Zr0.8Ti0.2S3 is a semiconductor. Its bandgap is about 1.65 eV.

What is the bandgap of Ti0.2Ta0.8S2? It has none, as it is a metal.

The bandgap of Ti4O7 (0.25 eV) is narrower than that of Bi2Ti2O7 (3.0 eV).

What is the bandgap of SnZr0.58Ti0.42Se3? It is approximately 0.78 eV.

Ti3N4 has a bandgap of 0.93 eV.

Consider Rb3Ti3P5O20, which has a bandgap of about 3.54 eV.

E_g(La2TiZnO6) = 3.9 eV.

Gd2TiZnO6 has a bandgap of 3.8 eV.

The accepted value for the bandgap of Rb1.56Ni0.78Ti7.22O16 is approximately 2.45 eV.